The bandgap is 5.15 eV in In(OH)3, against 2.1 eV in Cu2O. With a bandgap of 1.56 eV, Lu2NiMnO6 is a semiconductor. Take the bandgap of Nd2O3 to be 4.6 eV. Li2MnO3 is characterized by a bandgap of 2.17 eV. The accepted value for the bandgap of TbMn2O5 is 1.4 eV. LaTiO3 is characterized by a bandgap of 0.2 eV. Consider Bi2Fe4O9, which has a bandgap of 2.1 eV. The accepted value for the bandgap of Co2O3 is around 1.8 eV. The bandgap in Li2Co(WO4)2 amounts to 2.96 eV.